By experiment, one obtains for Na4Zr2Si3O12 (R-3c) a unit cell of a = 9.19 Å, c = 22.18 Å, 12.9 Å³ per atom.